HoRh6Ge4 (P-6m2, 0.4 K) | measured | saturation moment per atom 0.9182 μB
Fe3O4 (Fd-3m, cubic inverse spinel) | measured | saturation moment per atom 0.5814 μB
Co (P63/mmc) | measured | saturation moment per atom 1.71 μB
Mn5SiB2 (I4/mcm, polycrystal, 5 K) | measured | saturation moment per atom 0.7662 μB
Co2VGa (Fm-3m) | measured | saturation moment per atom 0.48 μB
NiCr2O4 (I41/amd, powder, distorted spinel) | measured | saturation moment per atom 0.04286 μB
Mn(CrS2)2 (Fd-3m, powder, 4.2 K) | measured | saturation moment per atom 0.1857 μB
GdFe3.96Al8 (I4/mmm, in the basal plane, 2 K) | measured | saturation moment per atom 0.3472 μB
CrFeCoGe (F-43m, polycrystal, 5 K) | measured | saturation moment per atom 0.75 μB
Mn2CoGa (F-43m, polycrystal, 5 K) | measured | saturation moment per atom 0.495 μB
HoNi4B (P6/mmm, polycrystal) | measured | saturation moment per atom 1.3 μB
Ni2MnIn (Fm-3m, powder) | measured | saturation moment per atom 1.1 μB